SiMo3
Band-gap energy: 0 eV

CeRuSi3
Band-gap energy: 0 eV

GdCo9Si4
Band-gap energy: 0 eV

Cu2PbSiS4
Band-gap energy: 1.69 eV

NbSiAs
Band-gap energy: 0 eV

Fe5Si3
Band-gap energy: 0 eV

BaSi2
Band-gap energy: 1.3 eV

LaPt2Si2
Band-gap energy: 0 eV

Si
Band-gap energy: 1.12 eV

Y4AlSiNO8
Band-gap energy: 4.56 eV